What is the band gap of Bi12O15Cl6? It is approximately 2.54 eV.

BaAl2B2O7 has a wider band gap (6.19 eV) than CsNdNb2O7 (3.64 eV).

How wide is the band gap in Bi2ClIO2? It's approximately 1.86 eV.

Cd(SbO3)2 is a wide-gap material with a band gap of 3.48 eV.

Ba2InO3F has a band gap of 4.28 eV.

The band gap in Ba2LaBiO6 amounts to 1.6 eV.

What is the band gap of Zn0.5Mg0.5Ga2O4? It is around 4.75 eV.

Take the band gap of KSc(SeO3)2 to be 5.4 eV.

The accepted value for the band gap of Pb3O4 is approximately 2.14 eV.